RbLaTa2O7
Bandgap: 3.88 eV

CuTaN2
Bandgap: 1.5 eV

TaSe2
Bandgap: 0 eV

Cu3TaSe4
Bandgap: 2.35 eV

AgNb0.35Ta0.65O3
Bandgap: 3.0 eV

LaMg0.6667Ta0.3333O3
Bandgap: 4.6 eV

ZnTa2O6
Bandgap: 4.36 eV

TaGeSi
Bandgap: 0 eV

TaS3
Bandgap: 0.14 eV

Rb6Ta4S25
Bandgap: 2.35 eV